GdRh3C is a metal ($E_g$ = 0 eV).

The conduction band of Gd4GaSbS9 lies around 2.41 eV above its valence band.

How wide is the bandgap in Gd2Ti2S2O5? It's 1.88 eV.

Gd2SnSe5 and gadolinium stannate (Gd2Sn2O7) have bandgaps of 1.7 and 4.9 eV, respectively.

$E_g$(PbGd2Te4) = 0.46 eV.